The accepted value for the band gap of ZnSnP14 is around 1.6 eV. K2BaP2S6 is a wide-gap material with a band gap of about 4.1 eV. SrPt3P is a metallic conductor, and has no band gap. With a band gap of 1.0 eV, YP is a semiconductor. ZnSnP2 (chalcopyrite) ($E_g$ = 1.66 eV) is a semiconductor. The valence and conduction bands of Rb3AuP2Se8 are separated by 2.22 eV. LaOs4P12 has a band gap of 0 eV. It is a metal. BP is a semiconductor with a band gap of 2.0 eV. Going from FePS to Li6PS5Cl, the band gap rises from 0.25 eV to 3.88 eV.